Tin telluride (SnTe) possesses a bandgap of 0.18 eV.

The bandgap of calcium metastannate is about 4.4 eV.

The conduction band of SnS0.8Se1.2 lies 1.53 eV above its valence band.

Ditin trisulfide (Sn2S3) has a 1.1 eV bandgap.